The forbidden gap of CeIn2Ni9 is 0 eV, as it is metallic. The forbidden gap of CeRhSi3 is 0 eV, as it is metallic.